## Nd2Sn2O7 (Fd-3m, polycrystal)
Experimental results
unit cell: a = 10.578 Å

## C5H6N (P21/c, 298 K)
Experimental results
unit cell: 9.28 Å³ per atom

## ErCr3(BO3)4 (R32, powder, alpha, rhombohedral huntite-type, hexagonal setting, 300 K)
Experimental results
unit cell: a = 9.464 Å, c = 7.468 Å

## CH7N7O4 (Pc, 293 K)
Experimental results
unit cell: b = 7.279 Å

## Ba3Ta2Se9 (P21/c, monoclinic Ba3TM2Se9 type, 273 K)
Experimental results
unit cell: a = 7.358 Å, b = 12.374 Å, c = 17.593 Å

## N3H5O3 (P21/c, 120 K)
Experimental results
unit cell: 8.31 Å³ per atom

## NbNi2BO6 (Pnma)
Experimental results
unit cell: a = 10.057 Å, b = 8.618 Å, c = 4.49 Å, 9.73 Å³ per atom

## Ba0.95Y0.05TiO3 (P4mm)
Experimental results
unit cell: a = 3.991 Å, c = 4.029 Å

## Ca0.5Sr0.5WO4 (I41/a, nanostructure)
Experimental results
unit cell: a = 5.337 Å, c = 11.662 Å

## FeAs (Pnma)
Experimental results
unit cell: a = 5.439 Å, b = 3.373 Å, c = 6.028 Å, 13.82 Å³ per atom

## Ca0.67Sr0.33Co1.90As2 (I4/mmm)
Experimental results
unit cell: a = 3.973 Å, c = 10.811 Å

## Co3Mo (P63/mmc)
Experimental results
unit cell: a = 5.125 Å, c = 4.112 Å, 11.69 Å³ per atom

## C3H9NBr2 (P21/c, 296 K)
Experimental results
unit cell: 11.78 Å³ per atom

## Ge0.98Sn0.02 (Fd-3m, diamond cubic)
Experimental results
unit cell: a = 5.672 Å

## La2Ni2Zn (Immm)
Experimental results
unit cell: a = 4.381 Å, b = 5.459 Å, c = 8.605 Å

## Er6I7 (C2/m)
Experimental results
unit cell: 32.67 Å³ per atom